KH₂PO₄ has a wider band gap (7.0 eV) than C₂₀H₆F₁₂N₂S₂ (2.91 eV).

Another example is Ca₅As₂(NH)₂, with a band gap of 2.01 eV.

Another example is C₁₄H₁₄N₂O₂, with a band gap of 2.5 eV.

Na₂GeSe₃ has a 2.6 eV band gap.

RuGe exhibits a band gap of 0.15 eV.

For Ge₃₀P₁₆Te₈, the band gap is around 0.62 eV.

Cu₇GeSe₅I is known to have a band gap of approximately 1.37 eV.

SrNi₂Ge₂ is a metal (Eg = 0 eV).

What is the band gap of Ti0.77Ge0.23O2? It is 3.03 eV.